By experiment, one obtains for ZnTe (F-43m) an electron affinity of 3.5 eV.
Measurements on CH(NH2)2SnI3 (Pm-3m, film) yield an electron affinity of 4.1 eV.
Measurements on BaCu2SnS4 (P3121, film) yield an electron affinity of 3.3 eV.
By experiment, one obtains for Te2Mo (P63/mmc, film, 5.6 nm) an electron affinity of 4.1 eV.
Measurements on GaN (P63mc, film, (0001) face) yield an electron affinity of 3.3 eV.
By experiment, one obtains for KBr (Fm-3m) an electron affinity of 0.9 eV.
By experiment, one obtains for In2O3 (Ia-3, surface, (111) face, 300 K) an electron affinity of 4.2 eV.